Band-gap energy
- CePtSi₃: 0 eV
- TbCo₉Si₄: 0 eV
- Tl₂SiS₃: 2.6 eV
- Ca₂Si: 0.9 eV
- SmPt₂Si₂: 0 eV
- W₅Si₃: 0 eV